Laboratory data

[experimental] Ti3Al (P63/mmc, polycrystal): Solubility limit of Mo in Ti3Al at 900 °C: Mo content (± 0.8 at.%) of the Ti3Al phase with 28.6 at.% Al in equilibrium with ordered β (Ti,Mo), the highest found between 800 and 1100 °C: value = 2.1 at.% Mo